The band gap of HgMg3 is 0 eV, as it is metallic. For CsHgBr3, Eg = 3.0 eV. Eg(HgIBr) = 2.7 eV. It takes 4.4 eV to lift an electron across the band gap of HgCl2. What is the band gap of Hg3NbF6? It has none, as it is a metal. For HgS, Eg = 2.0 eV. Tl2Hg3Se4 (Eg = 1.57 eV) is a semiconductor. Hg3Mg5 has a band gap of 0 eV. It is a metal. Hg3Te2Cl2 (Eg = 2.63 eV) is a semiconductor. Take the band gap of Cd0.245Hg0.755Te to be about 0.14 eV.